The band gap is 1.35 eV for ZnSc₂Se₄, 0.23 eV for BaZn₂As₂, 2.2 eV for zinc germanium diphosphide (ZnGeP₂), 2.29 eV for ZnIn₂S₄ (hexagonal), 2.12 eV for CsZnHoTe₃, 2.0 eV for MnZnTe₂, 1.54 eV for Cd0.9482Zn0.0518Te, 0 eV for ZrZn₂, 2.3 eV for ZnSe0.5Te0.5 and 3.21 eV for Zn₂NCl.